It takes 1.0 eV to lift an electron across the gap of MgCu₂O₃.

Cesium titanium(IV) iodide is a semiconductor. Its gap is about 1.02 eV.

Consider Cs₂Sn₂IBr₅, which has a gap of 1.71 eV.

It takes 3.7 eV to lift an electron across the gap of Cs₂Nb₄O₁₁.

For CsCdTbSe₃, the gap is 2.67 eV.

CsCuPSe₃ has a 2.44 eV gap.

Caesium titanium bromide (Cs₂TiBr₆) is a semiconductor with a gap of 1.8 eV.

Cs₄CuSb₂Cl₁₂ possesses a gap of 1.0 eV.

Cs₂NaScI₆ possesses a gap of around 3.1 eV.

The conduction band of Cs3Bi2Br4.48Cl4.52 lies about 2.78 eV above its valence band.